It takes about 5.3 eV to lift an electron across the band gap of Ba5(BO3)3F. Ba3Sc1.5In0.5O5Cu2S2 is a semiconductor whose band gap is approximately 2.8 eV. BaPtP is a metallic conductor, and has no band gap. Take the band gap of BaNbO2N to be around 1.7 eV.